The gap of Ag3Sn is 0 eV, as it is metallic. The gap of Cu1.85Zn0.66Cd0.44SnS4.1 (1.41 eV) is narrower than that of InCuSnS4 (1.52 eV). SnSe0.67S0.3I0.03 has a 0.97 eV gap.